The accepted value for the band gap of Tl6SI4 is about 2.04 eV. CsTl0.9Cl3 is a semiconductor with a band gap of approximately 2.5 eV. The band gap in Tl2GeTe5 amounts to 0.17 eV. The valence and conduction bands of Tl2Hg3S4 are separated by around 2.05 eV. CdTl2Se4 has a 0.84 eV band gap. Tl2SnS3 has a 1.44 eV band gap.